Zr₃Au is a metal (E_g = 0 eV).

Cs₂Au₂Br₆'s energy gap is 1.6 eV.

LuAu is metallic, so its energy gap is 0 eV.

CeAuAl₃ is a metal, with no energy gap.